Table 6. Band gap of some solids
Material	E_g (eV)
Na2ZnSn2S6	2.71
BaHf0.64Zr0.36S3	1.96
Tl2In2SeS3	2.19
CeTmS3	1.3